How wide is the band gap in disodium molybdate? It's about 4.57 eV. Cu2PHO5 possesses a band gap of approximately 3.2 eV.